{"formula": "Eu2Pd2In (C2/c)", "source": "experimental", "unit cell": "c = 8.24 Å"}